{"formula": "AgBr (Fm-3m): Photon energy of the luminescence line of iodine pairs in iodine-doped AgBr (an emission below the host's gap)", "source": "experimental", "value [eV]": 2.38}
{"formula": "FePSe3 (R-3): Activation energy Ea of the resistivity of R-3 FePSe3 under 4.0 GPa of hydrostatic pressure, from rho ~ exp(Ea/kT) above 250 K (a transport energy, not an optical gap; down from 0.24 eV at 2.0 GPa)", "source": "experimental", "value [eV]": 0.21}
{"formula": "CsBr (Pm-3m): Photon energy of the optical absorption band below the band gap that is assigned to the negatively charged Br interstitial ion (I centre), at liquid-helium temperature", "source": "experimental", "value [eV]": 5.26}
{"formula": "ZnSe (F-43m, film): Band-gap bowing parameter b of ZnSe1-xTex epilayers, in Eg = (1-x)Eg(ZnSe) + x Eg(ZnTe) - b x(1-x); positive b means the gap lies below the linear interpolation", "source": "experimental", "value [eV]": 1.621}
{"formula": "ScPO4 (I41/amd, powder, 300 K): Peak energy of the self-trapped-exciton emission (not the band gap) with 20% of the Sc replaced by Y, down from 5.94 eV in pure ScPO4", "source": "experimental", "value [eV]": 5.46}
{"formula": "AlN (P63mc): Approximate height of the (0/-) acceptor level of dilute carbon on the nitrogen site above the AlN valence-band maximum, as the photon threshold for lifting a valence electron onto neutral C_N", "source": "experimental", "value [eV]": 2}
{"formula": "Si (Fd-3m, film): Band gap of a strain-symmetrized Si4/Ge4 superlattice (4 planes of Si then 4 of Ge, n = 4); the gap falls as n rises from 4 to 6", "source": "experimental", "value [eV]": 0.88}
{"formula": "ZnCu2SnSe4 (I-42m, polycrystal): Position of the low-temperature photoluminescence band (band-to-impurity or band-to-tail emission) with all Sn replaced by Ge (x = 1), having risen continuously with Ge content from 0.955 eV at x = 0", "source": "experimental", "value [eV]": 1.364}
{"formula": "CsBr (Pm-3m): Formation enthalpy of one Schottky pair (a Cs vacancy plus a Br vacancy; positive means it costs energy), from diffusion and conductivity at 300-550 degC, assuming Schottky defects predominate", "source": "experimental", "value [eV]": 2}
{"formula": "TiO2 (Pbca, nanostructure): Band gap of TiO2 in the rutile structure from an indirect-transition Tauc plot (the gap itself, not a difference), lower than the 3.25 eV of brookite (Pbca) found the same way; direct-transition plots give 3.34 eV for rutile and 3.44 eV for brookite", "source": "experimental", "value [eV]": 3.03}
{"formula": "TlPbI3 (Cmcm): Photon energy of the higher of two low-temperature cathodoluminescence peaks from deep traps in as-grown TlPbI3, well below the 2.17 eV absorption gap of the same crystal; the authors suggest vacancy-type defects but do not identify which", "source": "experimental", "value [eV]": 1.48}
{"formula": "Al2O3 (R-3c, powder): Energy above the Cr3+ ground state of its lowest excited level (spin-forbidden 4A2 to 2E, the ruby R line) inside the gap of Al2O3 with 2.16 wt% Cr", "source": "experimental", "value [eV]": 1.79}
{"formula": "WS2 (P63/mmc, film, 2 layers, 100 K): Valence band offset at K across a single WS2/WSe2 (0001) interface, one monolayer of each: the WSe2-like band maximum minus the WS2-like band maximum (positive means WSe2 lies higher)", "source": "experimental", "value [eV]": 0.58}
{"formula": "NaNbO3 (R-3, powder): Indirect band gap of NaNbO3 in the cubic Pm-3m perovskite phase, retained at room temperature as a nanopowder (the gap itself, not a change from the R-3 phase)", "source": "experimental", "value [eV]": 3.29}
{"formula": "SrO (Fm-3m): Photon energy of the Pb2+ A-band emission (6s6p triplet to 6s2 ground state) in Pb-activated SrO, with Pb as a luminescent dopant on the Sr site (amount not stated). It is dopant luminescence inside the host's gap, excited at 3.50 eV, not band-edge emission", "source": "experimental", "value [eV]": 3.16}
{"formula": "NaBr (Fm-3m): Photon energy at the peak of the F' absorption band in NaBr, the sub-gap absorption of a Br vacancy that holds two electrons (net charge -1; not the neutral one-electron F centre)", "source": "experimental", "value [eV]": 2.45}